Reported measurements

composition, source, value [GPa]
"LiNbO3 (R3c, 295 K): Pressure at which transparent R3c LiNbO3 transforms to an opaque high-pressure phase on compression at room temperature (uncertainty 3 GPa; the pressure was hydrostatic only below 13 GPa)", experimental, 30
"PbF2 (Fm-3m, powder): Hydrostatic pressure at which cubic fluorite (beta) PbF2 transforms irreversibly to the orthorhombic cotunnite (alpha) phase on compression", experimental, 0.61
"PrO2 (Fm-3m, nanostructure, 295 K): Approximate pressure at which nanocrystalline fluorite PrO2 begins to change to the orthorhombic alpha-PbCl2 (cotunnite, Pnma) structure on compression at room temperature (onset of new Raman peaks, not an equilibrium boundary)", experimental, 33
"Xe (P63/mmc, 295 K): Onset pressure of the gradual martensitic fcc-to-hcp transition of Xe on compression at room temperature, where hcp diffraction peaks first appear; fcc is the low-pressure phase, and the two coexist above this pressure", experimental, 4.9
"LaTe (Fm-3m): Volume response of rock-salt LaTe to hydrostatic pressure, as the bulk modulus B = -V dP/dV (positive: the cell shrinks as pressure rises); experimental value quoted from Benedict's 1995 review", experimental, 55
"C (Fd-3m): Ambient bulk modulus of carbon in the hexagonal diamond structure (lonsdaleite, P63/mmc): 425 GPa, lower than the 445 GPa quoted for cubic diamond. This is the hexagonal phase's own value, not a difference", experimental, 425
"MgF2 (P42/mnm, 300 K): Isothermal bulk modulus of the CaCl2-type (Pnnm) phase that rutile-type MgF2 changes to under pressure, extrapolated to zero pressure with K' fixed at 4 (the phase's own value, not a difference)", experimental, 82
"AlAsO4 (P3121, alpha, quartz-like (berlinite type), 300 K): first crystal-to-crystal transition, upper bound of range 8.5-9.5 GPa", experimental, 9.5
"BeO (P63mc): Bulk modulus fitted to the fall in cell volume under hydrostatic pressure up to 5.0 GPa, with its pressure derivative K' fixed at 4", experimental, 212
"Cs4PbCl6 (R-3c, trigonal phase I to orthorhombic phase II, 300 K): phase I (R-3c) to phase II (Cmce) on compression", experimental, 3.4
"FeSe2 (Pnnm): Zero-pressure bulk modulus of marcasite-type FeSe2, from the fall in cell volume under quasi-hydrostatic (not uniaxial) compression up to 46 GPa at room temperature; third-order Birch-Murnaghan fit with K0' fixed at 4.6", experimental, 114.1
"Yb(FeGe)2 (I4/mmm): Critical pressure above which the non-magnetic ground state of YbFe2Ge2 gives way to antiferromagnetic order at low temperature; below it, ambient pressure included, there is no magnetic order (the order under pressure has not been shown to be that of the Fe spins, and may be that of Yb)", experimental, 9